Measured properties

## CoS2 (Pa-3): Magnetovolume coupling constant (relative volume change on ferromagnetic ordering per squared Co moment; positive means expansion): upper end of the reported range of 1e-3 to 2e-3 per muB^2
Measured results
value: 2 1e-3 muB^-2